TaGe0.5Si1.5 has an energy gap of 0 eV. It is a metal. The conduction band of Mg2Ge0.4Si0.6 lies 0.75 eV above its valence band. Ce₂Rh₃Si₅ is a metallic conductor, and has no energy gap. What is the energy gap of Ba₃SiSe₅? It is around 2.58 eV. What is the energy gap of LaPd₂Si₂? It has none, as it is a metal. Chromium monosilicide (CrSi) is a metal, with no energy gap. Mn₄Si₇ is a semiconductor whose energy gap is about 0.6 eV. Na₄MgSi₂Se₆ has a 2.85 eV energy gap. The energy gap of Ir₃Si₅Y₂ is 0 eV, as it is metallic. BaSiN₂ is a wide-gap material whose energy gap is 4.1 eV.